The bandgap is 3.9 eV for Ag2Ta4O11 and 4.6 eV for LaMg0.6667Ta0.3333O3.